CuBi(WO4)2 (E_g = 1.8 eV) is a semiconductor.

The bandgap is 2.6 eV in YbV2BiO8, against 0.1 eV in YPdBi.

With a bandgap of 0.08 eV, GdPdBi is a narrow-gap material.